Consider Cu2MnGeS4, which has a bandgap of 2.21 eV.

It takes 3.5 eV to lift an electron across the bandgap of Mn4Ta2O9.